The band gap is 1.65 eV for EuS, 4.3 eV for Eu₂O₃, 0 eV for Eu, 1.93 eV for EuErCuS₃, 0.12 eV for EuCu₃Fe₄O₁₂ and 0 eV for EuAuIn.